Another example is Mn₃TeO₆, with a band gap of 2.6 eV. Take the band gap of MnCd₄Te₅ to be 1.72 eV.